Experiment gives Cs2FeP2Se6 (P21/c, powder, diffuse reflectance, 295 K) a band gap of 2.02 eV. Experiment gives GeS (Pnma, nanostructure, orthorhombic layered, STEM cathodoluminescence, 300 K) a band gap of 1.65 eV. Experiment gives CdGa2S4 (I-4) a band gap of 3.44 eV. Experiment gives Ar (Fm-3m, limit of the j=3/2 exciton series) a band gap of 14.16 eV. Experiment gives LaSe2 (P21/c, film, optical transmission) a band gap of 1.06 eV. Experiment gives CuInS2 (I-42d, film, chalcopyrite, external quantum efficiency derivative) a band gap of 1.51 eV. Experiments find that ZrO2 (P21/c) has a band gap of 5.5 eV. Experiments find that GaAs0.72P0.28 (F-43m, photoluminescence) has a band gap of 1.76 eV. Experiment gives Cu0.68Ga0.64Ge0.35S2 (I-42d, diffuse reflectance, 295 K) a band gap of 2.3 eV. Experiments find that Mg0.95Co0.05TiO3 (R-3, film, optical band gap) has a band gap of 4.16 eV. Experiments find that HfS3 (P21/m, monoclinic P2_1/m, UV-VIS absorption) has a band gap of 2.45 eV. Experiments find that Dy4O4Se3 (Cmcm, powder, diffuse reflectance) has a band gap of 1.32 eV. Experiment gives Ga2O3 (C2/m, film, beta (monoclinic), optical transmittance) a band gap of 5.0 eV. Experiment gives Ga2SeTe2 (F-43m, defect zincblende with ordered vacancy planes, optical transmission and reflectance) a band gap of 1.22 eV. Experiment gives BaS2 (C2/c, film, optical transmission, 295 K) a band gap of 2.7 eV. Experiment gives Cu2ZnSn0.5Ge0.5S4 (I-4, spectroscopic ellipsometry at room temperature) a band gap of 1.9 eV. Experiments find that InP (F-43m, film, zincblende, photoluminescence, 300 K) has a band gap of 1.34 eV. Experiment gives AgGaS2 (I-42d) a band gap of 2.58 eV. Experiments find that TiO2 (P42/mnm, nanostructure, UV-visible absorption) has a band gap of 3.14 eV. Experiments find that Li2HfTeO6 (R3, powder) has a band gap of 3.98 eV. Experiment gives BaZrO3 (Pm-3m, powder, diffuse reflectance, 295 K) a band gap of 4.97 eV. Experiment gives Rb2InP2S7 (Fdd2, powder, beta, orthorhombic Fdd2, UV-vis diffuse reflectance, 300 K) a band gap of 3.19 eV. Experiment gives La2Ti2O7 (P21, powder, layered perovskite, UV-Vis diffuse reflectance) a band gap of 4.05 eV. Experiment gives BaTiS3 (P63cm, quasi-1D hexagonal, polarised infrared transmission) a band gap of 0.35 eV. Experiment gives Pb0.939Sr0.061Te (Fm-3m, rock salt, FTIR transmission, 300 K) a band gap of 0.39 eV. Experiment gives SnSe (Pnma, nanostructure, diffuse reflectance) a band gap of 0.79 eV. Experiment gives CuIn0.78Ga0.22Se2 (I-42d, chalcopyrite, optical transmission and reflectance) a band gap of 1.08 eV. Experiment gives NdClO (P4/nmm, nanostructure) a band gap of 4.57 eV. Experiments find that Ga0.995B0.005Se (P63/mmc, optical absorption, 300 K) has a band gap of 1.96 eV. Experiment gives Zn0.76Ga0.24N0.24O0.76 (P63mc, diffuse reflectance) a band gap of 2.83 eV. Experiment gives GaSb (F-43m, photoluminescence peak, 296 K) a band gap of 0.72 eV. Experiments find that Cs2InP2S7 (P21/c, powder, monoclinic P2_1/n, UV-vis diffuse reflectance, 300 K) has a band gap of 3.24 eV.